NiTa2 has a band gap of 0 eV. It is a metal.

It takes approximately 3.5 eV to lift an electron across the band gap of Mn4Ta2O9.

The accepted value for the band gap of YTaO4 is approximately 5.1 eV.

TaB2 is a metallic conductor, and has no band gap.

TbTaO4 is known to have a band gap of approximately 4.0 eV.

TaIrGe is known to have a band gap of approximately 1.64 eV.